The band gap of Zn₂Te₃O₈ is 3.75 eV. Take the band gap of Ba₃Zn₆(TeO₆)(Si₂O₇)₂ to be approximately 4.4 eV.